As measured, GaP (P63mc, nanostructure) is found to have a unit cell of a = 3.842 Å, c = 6.335 Å.
KF (Fm-3m, 298 K) was studied experimentally, and its unit cell equals a = 5.34 Å.
As measured, La2LiOsO6 (P21/c, powder, 3.5 K) is found to have a unit cell of a = 5.544 Å, b = 5.631 Å.
As measured, Zr2VAl3 (P63/mmc, 295 K) is found to have a unit cell of a = 5.316 Å, c = 8.674 Å.
As measured, C7H5NO5 (P-1, 120 K) is found to have a unit cell of 9.91 Å³ per atom.
BaCuSe2O6 (Pmn21) was studied experimentally, and its unit cell equals a = 13.353 Å, b = 5.247 Å, c = 8.981 Å, 15.73 Å³ per atom.
As measured, Sr3NbFe3Si2O14 (P321, powder, langasite, 300 K) is found to have a unit cell of c = 5.131 Å.
CsCdF3 (Pm-3m, powder, cubic perovskite, 300 K) was studied experimentally, and its unit cell equals a = 4.467 Å.
CdCO3 (R-3m) was studied experimentally, and its unit cell equals a = 4.913 Å, c = 8.121 Å, 11.32 Å³ per atom.
As measured, Cs3AsO4 (Pnma) is found to have a unit cell of a = 12.543 Å, b = 9.029 Å, c = 6.585 Å, 23.30 Å³ per atom.
Yb2Mo2O7 (Fd-3m, powder, cubic pyrochlore, 300 K) was studied experimentally, and its unit cell equals a = 10.146 Å.
SrNdCoO4 (I4/mmm, 298 K) was studied experimentally, and its unit cell equals a = 3.772 Å, c = 12.327 Å.
MgC2S2(OF)6 (R-3, powder) was studied experimentally, and its unit cell equals a = 5.049 Å, c = 31.033 Å.
As measured, ErCo2Ge2 (I4/mmm, powder) is found to have a unit cell of a = 3.95 Å, c = 10.01 Å.
As measured, LiCr0.5Mn1.5O4 (Fd-3m) is found to have a unit cell of a = 8.196 Å.
As measured, Cr23C6 (Fm-3m) is found to have a unit cell of a = 10.65 Å, 10.41 Å³ per atom.
As measured, C2H5PNCl (P-1, 180 K) is found to have a unit cell of 11.81 Å³ per atom.
As measured, NaIO3 (Cmmm) is found to have a unit cell of a = 5.75 Å, b = 6.37 Å, c = 4.05 Å, 14.83 Å³ per atom.
Ti0.988Co1.012 (Pm-3m) was studied experimentally, and its unit cell equals a = 2.992 Å.
As measured, ReTe3Br5 (P21) is found to have a unit cell of 32.02 Å³ per atom.
Ga3PO7 (R3m, 293 K) was studied experimentally, and its unit cell equals a = 7.897 Å, c = 6.757 Å, 11.06 Å³ per atom.
As measured, NaNO2 (Imm2) is found to have a unit cell of a = 3.642 Å, b = 5.375 Å, c = 5.653 Å, 13.83 Å³ per atom.
LaFePO (P4/nmm, ZrCuSiAs-type tetragonal) was studied experimentally, and its unit cell equals a = 3.961 Å, c = 8.516 Å.
As measured, Cu2Sb (P4/nmm) is found to have a unit cell of a = 3.992 Å, c = 6.091 Å, 16.18 Å³ per atom.
K3BiO4 (P-1) was studied experimentally, and its unit cell equals a = 6.432 Å, b = 6.573 Å, c = 7.624 Å.
Br (Cmce, powder, 5 K) was studied experimentally, and its unit cell equals a = 6.567 Å, b = 4.468 Å, c = 8.694 Å.
RbH (Fm-3m, powder) was studied experimentally, and its unit cell equals a = 6.036 Å.
As measured, InN (F-43m, film) is found to have a unit cell of a = 5.01 Å.
BiO2 (P21/m, 298 K) was studied experimentally, and its unit cell equals 23.80 Å³ per atom.
As measured, Ba3YB9O18 (P63/m, 293 K) is found to have a unit cell of a = 7.176 Å, c = 16.966 Å, 12.20 Å³ per atom.
As measured, Na2ZnGeO4 (Pc) is found to have a unit cell of 13.26 Å³ per atom.
ScCuGe (P-62m, powder) was studied experimentally, and its unit cell equals c = 3.972 Å.